Measured properties

Researchers measured BiOBr (P4/nmm, from a Tauc plot for an indirect gap, at an unstated temperature, by diffuse reflectance, on nanoparticles of about 221 nm) and found that its optical gap is 2.83 eV.
When NaV2O5 (Pmmn, ellipsometry, 300 K) is measured, the optical gap is 0.9 eV.
Researchers measured CoP3 (Im-3, at an unstated temperature) and found that its optical gap is 0.45 eV.
When Al2O3 (R-3c, corundum (alpha), optical spectroscopy, 300 K) is measured, the optical gap is 8.8 eV.
Researchers measured KLaS2 (R-3m, at room temperature, from the photoluminescence excitation spectrum, on a lightly Eu-doped single crystal) and found that its optical gap is 3.82 eV.
Researchers measured SiO2 (P42/mnm, optical absorption threshold, 290 K) and found that its optical gap is 8.75 eV.
Researchers measured MgCr2O4 (Fd-3m, nanostructure, diffuse reflectance) and found that its optical gap is 1.95 eV.
When WSe2 (P63/mmc, monolayer, hexagonal monolayer, photoluminescence, 5 K) is measured, the optical gap is 1.73 eV.
When Cs4PbBr6 (R-3c, Pb2+ A-band transition energy) is measured, the optical gap is 3.9 eV.
Researchers measured V2O5 (Pmmn, film, alpha, layered orthorhombic, UV-vis-NIR absorbance with integrating sphere) and found that its optical gap is 2.2 eV.
When Cs2SnI5Br (Fm-3m, UV-vis-NIR absorption edge) is measured, the optical gap is 1.38 eV.
Researchers measured Ag3PS4 (Pmn21, film, transmission and reflection) and found that its optical gap is 2.7 eV.
When CsPb2Br5 (I4/mcm, nanostructure, 30 nm, optical absorption) is measured, the optical gap is 3.87 eV.
Researchers measured Cs3Bi2Br3I6 (P-3m1, powder, diffuse reflectance) and found that its optical gap is 2.05 eV.
Researchers measured SnO2 (P42/mnm, film, rutile, UV-vis absorption, 300 K) and found that its optical gap is 3.75 eV.
Researchers measured Cs2SnCl2.68Br3.32 (Fm-3m, diffuse reflectance) and found that its optical gap is 3.55 eV.
When Ag2CO3 (P21/m, from a Tauc plot for an indirect gap, at an unstated temperature, by diffuse reflectance, on a powder) is measured, the optical gap is 2.36 eV.
Researchers measured InO6SbSr2 (P21/c, roughly, leaving aside a weak absorption at lower energies, at room temperature, by diffuse reflectance, on a powder) and found that its optical gap is 4.0 eV.
Researchers measured Cs2SnCl2.97Br3.03 (Fm-3m, diffuse reflectance) and found that its optical gap is 3.59 eV.
Researchers measured ZnO (P63mc, nanostructure, UV-Vis) and found that its optical gap is 3.32 eV.
When WSe2 (P63/mmc, monolayer, photoluminescence, 12 K) is measured, the optical gap is 1.74 eV.
Researchers measured InAgO2 (R-3m, film, optical absorption) and found that its optical gap is 4.4 eV.
Researchers measured Sn0.801Mg0.199O2 (P42/mnm, film, optical absorption) and found that its optical gap is 4.54 eV.
Researchers measured AgCNO (Cmcm, optical) and found that its optical gap is 4.0 eV.